What is the gap of CsCuS6? It is approximately 2.2 eV. What is the gap of Ba2SnS3F2? It is 3.21 eV. Hg7InS6Cl5 is characterized by a gap of 2.54 eV. The gap of BaFe2S3 is 0.16 eV. Ag1.5Cu1.5PS4 is a semiconductor whose gap is 2.37 eV. La3Ge2S8I (E_g = 3.1 eV) is a wide-gap material. Ti5S is a metallic conductor, and has no gap. PbGa2S4 is known to have a gap of around 2.38 eV. NbS3 (P21/m) is a narrow-gap material whose gap is approximately 0.38 eV. The conduction band of MnC2(SN)2 lies 4.2 eV above its valence band.